The bandgap of As2S3 is 2.5 eV.

For SmZnAsO, the bandgap is 1.9 eV.

CdSiAs2's bandgap is 1.55 eV.

AgAs2La has no bandgap: it is a metal.